Zr2Ru3Si4 is a metal, with no band gap.

ZrNi2Sn has a band gap of 0 eV. It is a metal.

Take the band gap of NaZrCuS3 to be around 1.4 eV.

The band gap of Pb3Zr5 is 0 eV, as it is metallic.

How wide is the band gap in NaZrCuSe3? It's around 1.0 eV.

What is the band gap of Ti0.25Zr0.75? It has none, as it is a metal.